Another example is La3AsS5Br2, with a band gap of about 2.83 eV.

Boron monosulfide is known to have a band gap of around 3.1 eV.

Another example is chromium antimony trisulfide, with a band gap of 0.9 eV.

The band gap of SnSe0.67S0.3I0.03 is approximately 0.97 eV.

E_g(Cu2Sn3S7) = 0.93 eV.

Strontium sulfide's band gap is 4.1 eV.